CsCu₂Br₃ is a wide-gap material whose band gap is 3.89 eV.

The conduction band of Cs₅Cu₃Cl₆I₂ lies 3.74 eV above its valence band.